Consider KMnCuTe2, which has a bandgap of about 0.95 eV. What is the bandgap of YMn2O5? It is approximately 1.21 eV. Another example is Na2MnGe2Se6, with a bandgap of approximately 1.93 eV. The bandgap of SrMnGe2O6 is around 3.39 eV.